mercury dichloride
Band-gap energy: 4.4 eV

titanium(III) oxychloride
Band-gap energy: 1.8 eV

strontium dichloride
Band-gap energy: 7.5 eV

PbBiO₂Cl
Band-gap energy: 2.55 eV